Table 7. Band gap of some solids
Material	$E_g$ (eV)
Cu₃SbSe₄	0.31
Cu₂ZnSiSe₄	2.2
SrGeOSe₂	3.16
LiMo₆Se₈	0
HoMo₆Se₈	0
Na₈Mn₂(Ge₂Se₆)₂	1.95
WSe₂	1.2
FeSe₂	0.9
Zn0.59Be0.41Se	3.64
PbSe	0.27